Laboratory data

## ZrO2 (P21/c, powder, monoclinic)
Measured results
highest zone-centre phonon: 753 cm⁻¹

## Bi2Te3 (R-3m)
Measured results
highest zone-centre phonon: 132.1 cm⁻¹

## WS1.4Se0.6 (P63/mmc, monolayer, hexagonal monolayer, 300 K)
Measured results
highest zone-centre phonon: 412.1 cm⁻¹

## SrFe2As2 (I4/mmm, tetragonal ThCr2Si2 type, 300 K)
Measured results
highest zone-centre phonon: 264 cm⁻¹

## UO2 (Fm-3m, powder, cubic)
Measured results
highest zone-centre phonon: 445 cm⁻¹

## K2NaSc0.99Cr0.01F6 (Fm-3m, 295 K)
Measured results
highest zone-centre phonon: 525 cm⁻¹

## BaZrO3 (Pm-3m, cubic perovskite)
Measured results
highest zone-centre phonon: 516 cm⁻¹

## LiF (Fm-3m, film)
Measured results
highest zone-centre phonon: 306 cm⁻¹

## BaFe2As2 (I4/mmm, tetragonal ThCr2Si2-type, paramagnetic, 140 K)
Measured results
highest zone-centre phonon: 268 cm⁻¹

## Cs2Ag0.4Na0.6InCl6 (Fm-3m)
Measured results
highest zone-centre phonon: 294 cm⁻¹

## EuFeO3 (Pnma, powder, 80 K)
Measured results
highest zone-centre phonon: 638.1 cm⁻¹

## Cs3Bi2Br9 (C2/c, powder, 22 K)
Measured results
highest zone-centre phonon: 194.9 cm⁻¹